Consider BaZr0.96Fe0.04O3, which has a band gap of approximately 3.4 eV. The band gap in Ba5(BO3)3F amounts to around 5.3 eV.